Reported measurements

| compound | value [A], measured |
|---|---|
| Ni (Fm-3m, polycrystal): Mo-Ni nearest-neighbour bond length around substitutional Mo in fcc Ni with 5 at.% Mo (uncertainty 0.006 A); longer than the Ni-Ni distance of pure Ni, so the first shell relaxes outward | 2.52 |
| MoP2 (Cmc21): Lattice constant b (the unique axis) of MoP2 in the monoclinic C2/m structure (OsGe2-type, Z = 4) instead of the usual Cmc21; the value itself, not a difference | 3.2322 |
| Ni3S4 (Fd-3m, powder, 295 K): Mean Ni-S bond length (+/-0.02 A, averaged over tetrahedral and octahedral Ni) in Fe0.25Ni2.75S4, where Fe replaces Ni on octahedral sites; it shortens as Fe content rises | 2.25 |
| TiZnO3 (R-3, powder): Shorter of the two (Zn,Mg)-O bond lengths, averaged over Zn and Mg on the shared site, in ilmenite ZnTiO3 with 40% of the Zn replaced by Mg (absolute length; 2.053 A at 20% Mg) | 2.028 |
| InTe (I4/mcm, powder, 80 K): Bond length from Se to its two nearest (tetrahedral-site) In atoms in InTe0.7Se0.3, with 30% of Te replaced by Se, at 80 K; the In-Te bond in pure InTe is 2.821 A | 2.605 |
| Ta5Si3 (I4/mcm): Lattice constant c of Ta5Si3 in its high-temperature tetragonal W5Si3-type form (I4/mcm) | 5.042 |
| MnHO2 (P21/c, (Pnma setting): Lattice constant a (Pnma setting, the long axis) of MnOOH in the Pnma groutite structure instead of P21/c manganite; absolute value, not a change | 10.667 |
| InAs (F-43m): Ga-As bond length around a dilute Ga atom on an In site in InAs, minus the Ga-As bond length in pure GaAs (2.448 A); positive means the bond is longer in InAs | 0.04 |
| MnAl (P4/mmm, film): Lattice constant c at the Ni-rich end of tetragonal Mn60-xAl40Nix films: it falls from 3.48 A to this value as Ni replaces Mn (the tau phase forms below 7 at.% Ni) | 3.21 |
| AlF3 (R-3c, powder, 295 K): Hexagonal lattice constant c of α-AlF3 compressed to 1.4 GPa, down from 12.4456 Å at ambient pressure | 12.418 |
| VTe2 (P-3m1): Distance along c by which Se atoms sit closer to the fully occupied V plane than Te atoms do (Te height minus Se height), in 1T V1.13Se0.72Te1.28, where 36% of the Te is replaced by Se and 0.13 excess V lies between the layers | 0.19 |
| MnSO4 (Cmcm, powder, 4.2 K): Period along the a axis (about 6a) of the cycloidal spin spiral in antiferromagnetic MnSO4 at 4.2 K, which modulates an order of ferromagnetic (001) Mn sheets antiparallel to adjacent sheets; a magnetic period, not a lattice distortion | 30 |
| Ca3WO6 (P21/c, powder): Lattice constant c in the non-standard P21/n cell (beta near 90 degrees) with one third of the Ca replaced by Mg (ordered Ca2MgWO6), down from 8.0001 A for Ca3WO6 in the same work | 7.7178 |
| TiZnO3 (R-3, powder): Longer of the two (Zn,Mg)-O bond lengths, averaged over Zn and Mg on the shared site, in ilmenite ZnTiO3 with 70% of the Zn replaced by Mg (absolute length; it shortens as Mg is added, from 2.258 A at 20% Mg) | 2.211 |
| FeCo2Si (Fm-3m, powder): Distance from a Cr atom on the Fe site to its 8 nearest Co neighbours in Co2Fe0.7Cr0.3Si (30% of the Fe replaced by Cr); the Fe-Co distance in the same sample is 2.42 A | 2.42 |
| NbS2 (R3m): Lattice constant c (two layers per cell) of NbS2 in the trigonal prismatic 2H form (P6_3/mmc) instead of the three-layer 3R (R3m) form; the value itself, not a difference | 11.95 |
| BeO (P63mc, powder, 2373 K): Lattice constant a of tetragonal P42/mnm (beta) BeO, four formula units per cell, at 2100 °C, after the transition from wurtzite | 4.75 |
| InTe (I4/mcm, powder, 80 K): Distance from Se on a Te site to its two closest chalcogen atoms (third shell), with 30% of the Te in InTe replaced by Se (uncertainty 0.016 A) | 3.821 |
| ZrSiO4 (I41/amd): Mean (Zr,Hf)-O bond length of the eightfold site with 45% of the Zr replaced by Hf; shorter than the 2.1954 A of the zircon end member in the same study | 2.1911 |
| Li2O2 (P63/mmc, powder): Nearest O-O (peroxide) distance in P63/mmc Li2O2 compressed to 63 GPa, shortened from 1.56 A at ambient pressure | 1.48 |
| CoSi (P213): Nearest-neighbour Co-Si bond length in CoSi with 5% of Si replaced by Ge (2.33 A in undoped CoSi) | 2.34 |
| TiO2 (P21/c, powder): Lattice constant b of baddeleyite-type (P21/c) TiO2 with half of the Ti replaced by Zr, under a pressure of 14.2 GPa at room temperature (not a zero-pressure value) | 4.995 |
| NbRu (P4/mmm, powder, 295 K): Lattice constant c (along the former tetragonal axis) of the centred orthorhombic phase of NbRu (51.1 at.% Ru) at room temperature, in the four-atom cell that is about √2 × √2 × 1 times the CsCl cell | 3.401 |
| SnO2 (P42/mnm, powder): Lattice constant c (along the octahedral chains) of the CaCl2-type (Pnnm) phase formed from rutile SnO2, at 13.6 GPa and room temperature (rutile at ambient pressure: c = 3.189 A) | 3.1443 |